CsTl0.9Cl3
Energy gap: 2.5 eV

SiH0.8O0.1Cl0.1
Energy gap: 2.53 eV

Pb2NbO2(SeO3)2Cl
Energy gap: 3.67 eV

Cs2SnI0.43Cl5.57
Energy gap: 3.32 eV